LaMg₆Ga₆S₁₆ is a semiconductor whose band gap is 3.0 eV. Consider RuAsS, which has a band gap of around 1.2 eV. For ZnDy₂S₄, the band gap is 3.1 eV. Na₈Eu₂(Ge₂S₆)₂ is a semiconductor with a band gap of about 2.15 eV. What is the band gap of sulfur? It is about 2.6 eV. Take the band gap of cadmium thiogallate (CdGa₂S₄) to be about 3.44 eV. How wide is the band gap in SnS0.34Se1.66? It's 1.41 eV. For Bi2Te1.584S1.416, the band gap is about 0.2 eV. BaBiBS₄ is characterized by a band gap of 2.34 eV. It takes about 2.22 eV to lift an electron across the band gap of ThSO.